Re3Si5Y2 has no band gap: it is a metal.

Cd2Re2O7 is a metallic conductor, and has no band gap.

Re6S8Br2 has a band gap of about 1.7 eV.

The band gap of ReSi1.75 is 0.15 eV.

Rhenium disilicide is known to have a band gap of approximately 0.13 eV.

ReBe22 is a metal (Eg = 0 eV).

V3Re7 is metallic, so its band gap is 0 eV.

NbRe is a metallic conductor, and has no band gap.

Rb3Sb2Br9 has a band gap of 2.48 eV.

The band gap in RbSnAsS5 amounts to around 2.07 eV.